Table 8. Forbidden gap of some solids
Material	$E_g$ (eV)
LiLaMgWO₆	3.7
Lu₃NbO₇	3.8
sodium hexatitanate (Na₂Ti₆O₁₃)	3.5
tellurium(VI) oxide (TeO₃)	3.25